| Compound | E_g (eV) |
|---|---|
| Li₃InP₂ | 1.99 |
| YP | 1.0 |
| NbPS | 0 |
| Cs₄GeP₄S₁₂ | 3.1 |